Sr2ZnTeO6 has a 4.14 eV band gap. Ba1.25Sr0.75ZnWO6 has a band gap of 3.34 eV. Eg(Zn0.4Mg0.6WO4) = 4.76 eV. Zn0.9Mn0.1Ga2Se4's band gap is about 2.34 eV. The conduction band of ZnSc2S2.8Se1.2 lies 1.83 eV above its valence band. Another example is NdZnAsO, with a band gap of approximately 1.9 eV. The band gap is 3.35 eV in zinc oxide (ZnO), against 1.4 eV in zinc indium telluride. Cu2ZnSn0.5Ge0.5S4 is known to have a band gap of around 1.94 eV. Eg(zinc monoantimonide) = 0.56 eV.